For Na3PS4, the band gap is 4.05 eV. What is the band gap of SnP2S6? It is approximately 2.3 eV. EuNi2P4 is a metallic conductor, and has no band gap. ZnSiP2 possesses a band gap of 2.1 eV.